{"formula": "KMgH3 (Pm-3m)", "source": "lab-measured", "unit cell": "a = 4.025 Å, 13.04 Å³ per atom"}
{"formula": "Rb6InP3S14 (C2/c, 293 K)", "source": "lab-measured", "unit cell": "28.03 Å³ per atom"}
{"formula": "MgAgSb (I-4c2)", "source": "lab-measured", "unit cell": "a = 9.176 Å, c = 12.696 Å, 22.27 Å³ per atom"}
{"formula": "Cd(GaO2)2 (Fd-3m)", "source": "lab-measured", "unit cell": "a = 8.601 Å"}